The band gap of ErV₂BiO₈ is 2.63 eV. BiMn₂O₅ is known to have a band gap of about 1.2 eV.